| Compound | Bandgap (eV) |
|---|---|
| CdS (wurtzite) | 2.42 |
| Zn5CdSe6 | 2.43 |
| Cd3P2 | 0.55 |
| Cd0.9482Zn0.0518Te | 1.54 |
| Zn0.33Cd0.67Se | 1.99 |
| Cd0.95Mn0.05Te | 1.66 |
| Li2CdSnS4 | 3.26 |
| CdI2 | 3.5 |
| Cd0.245Hg0.755Te | 0.14 |
| CsCdBr3 | 4.1 |